Values from experiment

## LiNbO3 (R3c): Hexagonal lattice constant a of LiNbO3 grown from a congruent melt with 0.0079 wt% B in the charge (only 3.2-3.6e-4 wt% B enters the crystal); smaller than the 5.1483 A of undoped congruent LiNbO3, which the authors ascribe to a higher Li/Nb ratio, not to B on Li sites
Experimental results
value: 5.145 A

## CoSi (P213): Nearest-neighbour Co-Si bond length at room temperature with 5% of the Si in CoSi replaced by Ge; absolute length, +/-0.01 A, against 2.33 A in pure CoSi
Experimental results
value: 2.34 A

## Cr (Im-3m, powder, 295 K): Cubic lattice constant of bcc Cr at room temperature under a quasi-hydrostatic pressure of 12.71 GPa (down from 2.886 A at zero pressure)
Experimental results
value: 2.832 A

## NiO (R-3m, film): Cubic rock-salt lattice constant of a NiO film with 3% Fe in place of Ni, against 4.172 A undoped
Experimental results
value: 4.17 A

## In (I4/mmm, powder, 78 K): Lattice constant a of the face-centred tetragonal cell (√2 times the a of the body-centred I4/mmm cell) of indium with 11.504 at.% Pb, at 78 K
Experimental results
value: 4.5688 A

## Si (Fd-3m): Elongation of the first-shell Ge-Si bond around a dilute Ge impurity in Si, relative to the host's Si-Si bond (positive means longer)
Experimental results
value: 0.029 A

## Mo (Im-3m): Fe-Mo first-neighbour distance around substitutional Fe in ion-implanted bcc Mo (about 2.5 at.% Fe at peak, annealed at 700 C, with about 30% of the neighbouring sites vacant and some Fe clustering); the Mo-Mo distance in pure Mo is 2.725 A
Experimental results
value: 2.71 A

## K2PdCl4 (P4/mmm, 290 K): Pd-halogen bond length, averaged over the disordered Cl/Br site, with 38% of the Cl replaced by Br (2.313 A in pure K2PdCl4)
Experimental results
value: 2.385 A

## AlNi3 (Pm-3m, polycrystal, 20 K): Mo-Ni nearest-neighbour bond length (12 Ni) around Mo in Ni3Al with 2 at.% Mo, by EXAFS at 20 K. Mo was found on the Al site, not the Ni site; the same distance in pure Ni3Al is given as 2.526 A
Experimental results
value: 2.527 A

## AlB2 (P6/mmm, powder, 16 K): Period c along [0001] at 16 K of the AlB2/MgB2 superlattice with one Al plane alternating with one Mg plane (n = 1, ordered MgAlB4; the doubled cell holds one AlB2 and one MgB2 layer)
Experimental results
value: 6.7125 A

## CaIrO3 (Cmcm, powder): Lattice constant c (Cmcm) under 2.17 GPa at room temperature, down from 7.3021 Å at zero pressure
Experimental results
value: 7.2805 A

## TaAlO4 (C2/m): Lattice constant a of the orthorhombic Pbcn polymorph of AlTaO4 (alumotantite, 4 formula units per cell); the value for the Pbcn phase itself, not a difference from C2/m
Experimental results
value: 4.473 A